It takes 1.28 eV to lift an electron across the band gap of Y4O4Se2.83. Take the band gap of K2Mg0.5Zn2.5Se4 to be 3.06 eV. KCu4Se3 has no band gap: it is a metal. KBiSe2 (alloy) (E_g = 0.84 eV) is a semiconductor. Ga2GeSnSe6 exhibits a band gap of 1.98 eV. Nd4Se3O4 is a semiconductor with a band gap of approximately 1.87 eV. Lithium aluminum selenide is a wide-gap material. Its band gap is approximately 3.6 eV. Pb4SeBr6 has a 1.6 eV band gap. Another example is KHgSbSe3, with a band gap of 1.85 eV. The band gap in Sn2SbS1.8Se0.2I3 amounts to 1.6 eV.